[lab-measured] LaSi (Pnma, ceramic, calorimetric): Debye temperature = 317 K
[lab-measured] IrGe (Pnma, ceramic, orthorhombic MnP-type, calorimetric): Debye temperature = 158 K
[lab-measured] Sr2Mn3As2O2 (I4/mmm, polycrystal, calorimetric): Debye temperature = 263 K
[lab-measured] CaPtSi3 (I4mm, polycrystal, calorimetric): Debye temperature = 370 K
[lab-measured] InTe (I4/mcm, calorimetric): Debye temperature = 169 K
[lab-measured] Al2Cu (I4/mcm, elastic, 4.2 K): Debye temperature = 402 K
[lab-measured] La11Pd4In9 (Cmmm, polycrystal, calorimetric): Debye temperature = 221 K
[lab-measured] SrMn2Ge2 (I4/mmm, polycrystal, calorimetric): Debye temperature = 346 K
[lab-measured] LiF (Fm-3m, elastic, 300 K): Debye temperature = 701 K
[lab-measured] CoTe2 (Pnnm, orthorhombic marcasite, calorimetric): Debye temperature = 273.1 K
[lab-measured] Ta3Pd3Te14 (P21/m, monoclinic layered, PdTe2 chains, calorimetric): Debye temperature = 151.6 K
[lab-measured] Y(BRh)4 (P42/nmc, calorimetric): Debye temperature = 505 K
[lab-measured] La3Se4 (I-43d, calorimetric): Debye temperature = 201 K
[lab-measured] Fe2SiO4 (Pnma, elastic): Debye temperature = 507 K
[lab-measured] NaOsO3 (Pnma, powder, calorimetric): Debye temperature = 462.4 K
[lab-measured] TiNiSn (F-43m, calorimetric): Debye temperature = 417 K
[lab-measured] LaBiS2O (P4/nmm, polycrystal, calorimetric): Debye temperature = 222.6 K
[lab-measured] Zr(WO4)2 (P213, elastic, 0 K): Debye temperature = 333 K
[lab-measured] Mo5P1.07B1.93 (I4/mcm, calorimetric): Debye temperature = 501 K
[lab-measured] Al2O3 (R-3c, calorimetric): Debye temperature = 1035 K
[lab-measured] GaN (P63mc, elastic): Debye temperature = 653 K
[lab-measured] La3Rh4Sn13 (Pm-3n, ceramic, cubic skutterudite-related (Remeika phase), calorimetric): Debye temperature = 234 K
[lab-measured] Ta0.1V0.9 (Im-3m, calorimetric): Debye temperature = 341 K
[lab-measured] S (Fddd, with the velocities taken at room temperature, from ultrasonic velocities, on a single crystal): Debye temperature = 188 K